With a band gap of about 0.26 eV, ruthenium monosilicide (RuSi) is a narrow-gap material. What is the band gap of RuW? It has none, as it is a metal. The band gap in lithium ruthenate amounts to around 0.11 eV. Cr₃Ru is a metal (E_g = 0 eV).